Band gap
- Mn₂AlB₂: 0 eV
- Ar: 14.2 eV
- TiAs: 0 eV
- PdPAs: 0.45 eV